Laboratory data

- Rb2PdI2Br4 (I4/mmm): unit cell (measured) a = 8.41 Å, c = 9.02 Å, 35.5 Å³ per atom
- Mn2P2O7 (C2/m): unit cell (measured) 11.5 Å³ per atom
- CaSiF6 (R-3, powder): unit cell (measured) a = 5.35 Å, c = 13.58 Å
- H16PdC5N2Cl4 (P21/c, 298 K): unit cell (measured) 10.8 Å³ per atom
- Mn2F5 (C2/c, 173 K): unit cell (measured) a = 8.71 Å, b = 6.15 Å, c = 7.78 Å
- SrCu2(BO3)2 (I-42m, powder, tetragonal, 300 K): unit cell (measured) a = 8.99 Å, c = 6.65 Å
- C5H8O3NCl (P212121, 293 K): unit cell (measured) a = 5.52 Å, b = 11.62 Å, c = 11.96 Å, 10.7 Å³ per atom
- Mn7BiO12 (Cm, powder, 300 K): unit cell (measured) b = 7.36 Å
- ThAs (Fm-3m): unit cell (measured) a = 5.98 Å
- ZrW2 (Fd-3m): unit cell (measured) a = 7.62 Å, 18.4 Å³ per atom
- LuF3 (Pnma, orthorhombic beta-YF3 type, Pnma setting, 293 K): unit cell (measured) a = 6.14 Å, b = 6.76 Å, c = 4.47 Å
- HgSe0.7S0.3 (F-43m, zinc blende): unit cell (measured) a = 6.02 Å